compound, source, Vickers hardness [GPa]
Ba3MgTa2O9 (P-3m1), lab-measured, 12
"Bi2.92Pb0.02Te1.01Se1.73S0.32 (P-3m1, load 0.098 N)", lab-measured, 0.981
Pt0.678Rh0.322 (Fm-3m), lab-measured, 0.883
"TiO2 (I41/amd, load 0.98 N)", lab-measured, 5.65
HfB2 (P6/mmm), lab-measured, 31.5
"Sc0.9Yb0.1BO3 (R-3c, along c)", lab-measured, 10.67
"Sn (I41/amd, polycrystal, load 0.49 N, 298 K)", lab-measured, 0.0647
"Nb0.95Rh0.05 (Im-3m, load 9.81 N, 300 K)", lab-measured, 2.07
"FeAsS (P21/c, load 0.98 N)", lab-measured, 8.83
Nd3Ga5O12 (Ia-3d), lab-measured, 12.7
"Pt0.95Au0.05 (Fm-3m, load 9.807 N)", lab-measured, 1.15
"Pt0.02Mo0.98 (Im-3m, load 9.81 N, 300 K)", lab-measured, 3.85
Pb (Fm-3m), lab-measured, 0.0588
CdTe (F-43m), lab-measured, 0.49
"V2.29Cr0.30Ti0.41O5 (C2/c, load 0.294 N)", lab-measured, 11.6
"Pt0.974W0.026 (Fm-3m, load 9.81 N)", lab-measured, 1.07
"Nb0.98Rh0.02 (Im-3m, load 9.81 N, 77 K)", lab-measured, 2.91
"Pt0.862V0.138 (Fm-3m, load 9.81 N)", lab-measured, 1.82
"TaNb3C4 (Fm-3m, 98.6% dense, load 98 N)", lab-measured, 15.7
"SnS (Pnma, load 0.147 N)", lab-measured, 0.437
Mg2SiO4 (Pnma), lab-measured, 9.5
"ZrB2 (P6/mmm, load 0.29 N)", lab-measured, 22.1
"Al(MnB)2 (Cmmm, polycrystal, load 1.96 N)", lab-measured, 7.2
"UCo (I213, polycrystal, 97% dense, load 9.807 N, 298 K)", lab-measured, 4.6